Forbidden gap
- CsGeB3O7: 5.76 eV
- cesium: 0 eV
- Cs2SnCl2.57Br3.43: 3.51 eV
- CsHgBr3: 3.0 eV
- CsYSiS4: 3.8 eV
- CsHf0.5W1.5O6: 3.5 eV
- CsZnErSe3: 2.63 eV
- Cs2HgGe3S8: 3.27 eV
- CsGaSnS4: 3.02 eV
- Cs2ZnGe3Te8: 1.07 eV